Mn4Ta2O9
Forbidden gap: 3.5 eV

DyVO4
Forbidden gap: 3.72 eV